{"formula": "Sr2Fe3S2O3 (Pbam, powder, for Fe, 2 K)", "source": "experimental", "ordered moment [μB]": 3.8}
{"formula": "LaVO3 (Pnma, distorted perovskite, for V)", "source": "experimental", "ordered moment [μB]": 1.3}
{"formula": "Ca2RuO4 (Pbca, powder, S-Pbca (insulating), for Ru)", "source": "experimental", "ordered moment [μB]": 1.3}
{"formula": "SrFe2As2 (I4/mmm, in the slightly orthorhombic phase below 205 K, at 1.5 K, by neutron diffraction, on a powder, for Fe)", "source": "experimental", "ordered moment [μB]": 1}
{"formula": "TbCoO3 (Pnma, give or take 0.2, at 0.25 K, by neutron diffraction, on a powder, for Tb)", "source": "experimental", "ordered moment [μB]": 8.3}
{"formula": "Sc2MnSe4 (Fd-3m, powder, for Mn, 1.25 K)", "source": "experimental", "ordered moment [μB]": 3.6}
{"formula": "CePd2Ge2 (I4/mmm, at 1.8 K, by neutron diffraction, on a polycrystal, for Ce)", "source": "experimental", "ordered moment [μB]": 0.85}
{"formula": "Gd3Co0.75Ni1.25 (C2/m, for Gd, 5 K)", "source": "experimental", "ordered moment [μB]": 7.5}
{"formula": "Eu(MnSb)2 (P-3m1, for Eu)", "source": "experimental", "ordered moment [μB]": 7}
{"formula": "U2Pd2In (P4/mbm, give or take 0.2, at 10 K, by neutron diffraction, for U)", "source": "experimental", "ordered moment [μB]": 1.6}
{"formula": "Fe3B7O13(OH) (R3c, powder, trigonal boracite, for Fe, 1.8 K)", "source": "experimental", "ordered moment [μB]": 4.5}
{"formula": "Mn (I-43m, for Mn)", "source": "experimental", "ordered moment [μB]": 1.9}
{"formula": "ScTaFe4 (P63/mmc, for Fe, 1.5 K)", "source": "experimental", "ordered moment [μB]": 0.32}
{"formula": "MnTe (P63/mmc, at 2 K, by neutron diffraction, on a single crystal, for Mn)", "source": "experimental", "ordered moment [μB]": 4.6}
{"formula": "DyPtSn (P-62m, give or take 0.1, by neutron diffraction, for Dy)", "source": "experimental", "ordered moment [μB]": 7.1}
{"formula": "DyMn2Ge2 (I4/mmm, for Dy)", "source": "experimental", "ordered moment [μB]": 10}